formula	value (experimental) [meV]
Ga2O3 (C2/m): Depth of the shallow Zr donor level below the conduction band edge in as-grown Zr-doped beta-Ga2O3, at a donor concentration of 5e17 per cm3	15
WSe2 (P63/mmc, film, 1 layer, 60 K): Indirect band gap of single-layer WSe2 in the distorted octahedral 1T' structure (uncertainty 20 meV), down from 1.94 eV found by tunnelling spectroscopy for the trigonal prismatic 1H monolayer	120
PbS (Fm-3m): Stokes shift of the Tl resonant level in Tl-doped PbS: its depth below the valence-band top from the Tl-induced infrared absorption band minus its thermal depth from transport (positive = optical energy larger), approximate	100
GaP (F-43m): Optical ionization energy of the sulfur donor in GaP: depth of its ground state below the conduction band minimum (±0.3 meV), dilute doping, liquid-helium temperature	104.2